Measured properties

According to lab measurements, BeAl2O4 (Pnma) has a melting point of 2146 K.
In the laboratory, C18H32N2O4Zn (P2/c) shows a melting point of 346 K.